Bi4BrI3O4 has a 1.78 eV energy gap.

AgIn(WO4)2 exhibits an energy gap of approximately 3.12 eV.